Table 2. Band gap of some solids
Material	Eg (eV)
cobalt diselenide (CoSe₂)	0
Li₂MnSnSe₄	2.03
CuGaS0.5Se1.5	1.87
GdMo₆Se₈	0